| Crystal | Band gap (eV) |
|---|---|
| Rb4GeP4Se12 | 2.0 |
| Rb3Cu8Se6 | 0 |